Experiments find that LaBiFe2O6 (Pnma, ceramic, orthorhombic perovskite, UV-Vis-NIR diffuse reflectance) has a band gap of 2.17 eV.
Experiment gives GaAs0.945Sb0.055 (F-43m, film, 46.3 nm, room-temperature photoluminescence, 300 K) a band gap of 1.34 eV.